Tl₃Bi₃(PS₄)₄ exhibits a band gap of 1.88 eV.

Consider boron monosulfide, which has a band gap of about 3.1 eV.